| Crystal | Band gap (eV) |
|---|---|
| SnSe0.87S0.1I0.03 | 0.93 |
| CuLa3GeSe7 | 2.0 |
| Li2HgSnSe4 | 1.93 |
| ZrSe3 | 1.1 |
| Cu3YSe3 | 0.88 |
| Ba3In2Ag2Se2O5 | 1.44 |